YbNi4P2 has no bandgap: it is a metal.

YbNbO4's bandgap is 4.9 eV.

YbMnO3 (Eg = 1.35 eV) is a semiconductor.

YbAgGe is a metallic conductor, and has no bandgap.

Take the bandgap of CdYb2S4 to be 2.5 eV.

The conduction band of YPO4 lies approximately 8.1 eV above its valence band.

YOs3B2 is metallic, so its bandgap is 0 eV.

Y2C3 is a metallic conductor, and has no bandgap.

For CuY, the bandgap is zero.

What is the bandgap of Y2C? It has none, as it is a metal.